Band gap
- Y₂InSbO₇: 2.62 eV
- EuPdIn: 0 eV
- CuGa0.25In0.75Se2: 1.13 eV
- In₃As₂P: 0.7 eV
- Ag0.5In0.5ZnS2: 1.95 eV
- Al0.28In1.72Se3: 2.0 eV
- In(OH)₃: 5.15 eV
- Bi₃In₅: 0 eV
- CeIr₃: 0 eV
- Li₂IrSi₃: 0 eV